Experimental results

## LiTaO3 (R3c): Slope of the ferroelectric Curie temperature of LiNb(1-x)Ta(x)O3 against the Ta fraction x, from a linear fit over x = 0 to 1; negative means that Ta lowers it, so replacing Ta by Nb raises it
Measured results
value: -546 K per unit Ta fraction